ScCuCa0.05O2
Gap: 3.93 eV

CuGaSe0.75Te1.25
Gap: 1.44 eV

CuTeBr
Gap: 1.4 eV

Cu2BaSnSe2S2
Gap: 1.63 eV

ZnCu1.6Ag0.4SnSe4
Gap: 0.95 eV

KCu3S2
Gap: 1.46 eV